Another example is Ag₂BaSiSe₄, with a bandgap of 1.83 eV. The bandgap of Mg2Ge0.8Si0.2 is 0.71 eV. EuCo₂Si₂ is a metal (Eg = 0 eV). SrAlSi is metallic, so its bandgap is 0 eV. Eg(Y₄S₃(Si₂O₇)) = 3.6 eV. Pr₅Si₃ has a bandgap of 0 eV. It is a metal. SmPt₃Si is a metal (Eg = 0 eV). Silicon (Si) is a semiconductor. Its bandgap is 1.12 eV. B₆Si has a bandgap of about 0.5 eV. The bandgap of zirconium silicon sulfide (ZrSiS) is 0 eV, as it is metallic.